Bandgap
- BaZr0.92Fe0.08O3: 3.2 eV
- Ba3In2O6: 2.8 eV